For Mn3TeO6, $E_g$ = 2.6 eV.

How wide is the gap in AgAlTe2? It's about 2.27 eV.

PbIn6Te10 has a gap of 1.08 eV.

GaSe0.32Te0.68 ($E_g$ = 1.77 eV) is a semiconductor.

The gap of Ga2SeTe2 (1.27 eV) is narrower than that of Te2V2O9 (2.0 eV).